- Au (Fm-3m, 293 K): Young's modulus along <111> (the value itself, not a change) of a single crystal of the Pd-50%Au alloy at 20 C; whether the 50% is by weight or by atoms is not stated: value (measured) 18.1 1e5 kgf/cm2